ThOs₃B₂ is a metal, with no band gap.

How wide is the band gap in ThSO? It's 2.22 eV.

Th₃P₄ is characterized by a band gap of around 0.43 eV.

ThBe₁₃ is a metal (Eg = 0 eV).